{"formula": "SrTiO3 (Pm-3m, surface, (001) face, cubic perovskite)", "source": "measured", "ionisation energy [eV]": 7.5}
{"formula": "ZrS0.4Se1.6 (P-3m1, (001) face)", "source": "measured", "ionisation energy [eV]": 6.43}
{"formula": "GaAs (F-43m, (110) face)", "source": "measured", "ionisation energy [eV]": 5.47}
{"formula": "GeS (Pnma, orthorhombic layered)", "source": "measured", "ionisation energy [eV]": 5.74}
{"formula": "WS2 (R3m, film, 1 layer)", "source": "measured", "ionisation energy [eV]": 5.74}
{"formula": "CuI (F-43m, film, zincblende)", "source": "measured", "ionisation energy [eV]": 5.72}
{"formula": "BiI3 (R-3, film)", "source": "measured", "ionisation energy [eV]": 6}
{"formula": "CaSnO3 (Pnma, film, 17 nm)", "source": "measured", "ionisation energy [eV]": 8.207}
{"formula": "ZrS0.8Se1.2 (P-3m1, (001) face)", "source": "measured", "ionisation energy [eV]": 6.54}
{"formula": "In2O3 (Ia-3, film, (100) face)", "source": "measured", "ionisation energy [eV]": 7.7}
{"formula": "SnO2 (P42/mnm, nanostructure)", "source": "measured", "ionisation energy [eV]": 8.15}
{"formula": "Sr0.98La0.02TiO3 (Pm-3m, film, 15 nm, (001) face)", "source": "measured", "ionisation energy [eV]": 7.533}
{"formula": "Ge (Fd-3m, (111) face)", "source": "measured", "ionisation energy [eV]": 4.8}
{"formula": "Ne (Fm-3m, film)", "source": "measured", "ionisation energy [eV]": 20.3}
{"formula": "ZrS2 (P-3m1, (001) face)", "source": "measured", "ionisation energy [eV]": 6.9}
{"formula": "CsK2Sb (Fm-3m, film)", "source": "measured", "ionisation energy [eV]": 2.1}